It takes about 2.94 eV to lift an electron across the bandgap of dicalcium lead tetraoxide (Ca2PbO4). CaPtSi3 is a metal, with no bandgap. What is the bandgap of CaNi2As2? It has none, as it is a metal. The conduction band of Pb0.4Ca0.3Sr0.3MoO4 lies approximately 3.4 eV above its valence band. With a bandgap of 2.32 eV, Ca2SnS4 is a semiconductor. Calcium thiogallate (E_g = 4.2 eV) is a wide-gap material.